How wide is the energy gap in CuGaS1.5Se0.5? It's 2.29 eV.

ScCuS₂ possesses an energy gap of around 2.05 eV.

Cu₂V₂O₇ possesses an energy gap of 2.2 eV.

Cu₃Sn is metallic, so its energy gap is 0 eV.

For Ba₃ScInO₅Cu₂S₂, the energy gap is 2.41 eV.

Cu0.8Ni0.2 is a metal ($E_g$ = 0 eV).

Take the energy gap of CuGa0.25In0.75Se2 to be 1.13 eV.

For CuTeCl, $E_g$ = 1.4 eV.

How wide is the energy gap in SrTmCuS₃? It's 2.57 eV.

Another example is Cu₃AsSe₄ (I-42m), with an energy gap of 0.88 eV.